CuGaS0.5Se1.5 has a wider band gap (1.87 eV) than Dy₄O₄Se₃ (1.32 eV). The band gap of KCeSe₄ is 1.59 eV. Rb₄GeP₄Se₁₂ is characterized by a band gap of 2.0 eV. Consider Cs₂SnP₂Se₆, which has a band gap of around 2.06 eV. BaZn(SeO₃)₂ is known to have a band gap of about 3.8 eV. Consider Cu2.09Zn1.06Ge0.95Se4, which has a band gap of 1.31 eV. The conduction band of HfS0.51Se1.49 lies about 1.35 eV above its valence band. For Sn2SbS1.5Se0.5I3, E_g = 1.55 eV. PdSSe exhibits a band gap of about 0.65 eV.